Eg(NiOOH) = 1.75 eV. Consider Al₂O₃ (sapphire), which has a band gap of about 9.0 eV. Silver(I) iodate (AgIO₃) is a wide-gap material. Its band gap is approximately 3.4 eV. Ba₂CoWO₆ is characterized by a band gap of 2.46 eV. Lithium triniobate (LiNb₃O₈) has a 3.71 eV band gap. Barium molybdate(VI) (BaMoO₄) (Eg = 4.43 eV) is a wide-gap material.